compound	value (measured) [1e-4]
CdPd (P4/mmm, 1073 K): Intrinsic disorder parameter alpha of stoichiometric L1_0 PdCd at 1073 K (the equilibrium fraction of thermally formed antisite atoms in Chang's model; smaller means costlier antisites), fitted to measured Cd vapour pressures	7